Band gap
- Ag2ZnGeS4: 2.5 eV
- CsCuTeS3: 2.15 eV
- CsYbZnS3: 2.61 eV
- copper tantalum sulfide: 2.75 eV